Experimental results

CaNdAlO4 (I4/mmm) by measurement -> unit cell a = 3.685 Å
V (Im-3m, polycrystal) by measurement -> unit cell a = 3.027 Å
Ag2CuMnF7 (Imma) by measurement -> unit cell b = 10.502 Å, c = 7.645 Å
Li2SiO3 (Cmc21) by measurement -> unit cell b = 5.43 Å
C6H11O3NS (C2, 98 K) by measurement -> unit cell 9.61 Å³ per atom
MnAlCu2 (Fm-3m) by measurement -> unit cell a = 5.968 Å
Nd2O2S (P-3m1, powder) by measurement -> unit cell a = 3.946 Å, c = 6.788 Å
K4HgP2 (R-3m) by measurement -> unit cell c = 26.977 Å
BiIO (P4/nmm) by measurement -> unit cell a = 4.01 Å, c = 9.14 Å, 24.50 Å³ per atom
MgMn2O4 (I41/amd) by measurement -> unit cell a = 5.727 Å, c = 9.284 Å, 10.88 Å³ per atom
BaTm2NiO5 (Pnma) by measurement -> unit cell a = 12.2 Å, b = 5.659 Å, c = 6.974 Å, 13.37 Å³ per atom
AgPb2Br5 (C2/c) by measurement -> unit cell 29.22 Å³ per atom
RbWOI4 (P21/c) by measurement -> unit cell a = 9.259 Å, b = 14.761 Å, c = 7.765 Å
GaV4S8 (R3m, rhombohedral distorted lacunar spinel, hexagonal setting, 30 K) by measurement -> unit cell a = 6.81 Å, c = 16.71 Å
CdHg4Te5 (F-43m) by measurement -> unit cell a = 6.466 Å
Sb2OsC4O4F12 (Pna21, 203 K) by measurement -> unit cell a = 15.903 Å, b = 10.366 Å, c = 8.781 Å, 15.74 Å³ per atom
MoH12C4Cl4O2 (C2/c, 100 K) by measurement -> unit cell 11.58 Å³ per atom
ThTeO (P4/nmm) by measurement -> unit cell a = 4.11 Å, c = 7.52 Å
CaRuO3 (Pnma) by measurement -> unit cell a = 5.531 Å, b = 7.646 Å, c = 5.341 Å, 11.29 Å³ per atom
MnAs (Pnma) by measurement -> unit cell a = 5.723 Å, b = 3.672 Å, c = 6.367 Å, 16.73 Å³ per atom
Ho3Ir1.69In4.31 (P-6) by measurement -> unit cell a = 7.75 Å, c = 3.785 Å
ZrSi2 (Cmcm) by measurement -> unit cell a = 3.72 Å, b = 14.61 Å, c = 3.67 Å, 16.62 Å³ per atom
MgSiO3 (P21/c) by measurement -> unit cell 10.45 Å³ per atom
BaHf0.365Zr0.635S3 (Pnma) by measurement -> unit cell a = 7.053 Å, b = 9.936 Å, c = 7.019 Å
NaMgSb (P4/nmm) by measurement -> unit cell a = 4.653 Å
AsPb2Cl2O3 (P21/m) by measurement -> unit cell 20.57 Å³ per atom
Cs3AuO2 (P21/c) by measurement -> unit cell 28.83 Å³ per atom
Ti0.9957Fe0.0043 (P63/mmc) by measurement -> unit cell a = 2.949 Å, c = 4.684 Å
CH4ON4 (P-1, 100 K) by measurement -> unit cell 8.93 Å³ per atom
HfTe2 (P-3m1) by measurement -> unit cell a = 3.951 Å, c = 6.658 Å
Hf0.8Zr0.2B2 (P6/mmm, 76.5% dense) by measurement -> unit cell a = 3.139 Å, c = 3.476 Å
YH3 (P-3c1, film, 300 nm) by measurement -> unit cell c = 6.612 Å